BGGS
Band gap: 3.26 eV

CuInS1.2Se0.8
Band gap: 1.16 eV

CuPb₁₃Sb₇S₂₄
Band gap: 1.44 eV

silver(I) sulfite
Band gap: 3.31 eV